Table 3. Band gap of some solids
Material	$E_g$ (eV)
UO2	2.1
AlPtU	0
Pd2SnU2	0
U3Si	0
Hg3Te2UCl6	2.6
U3Sb4Co3	0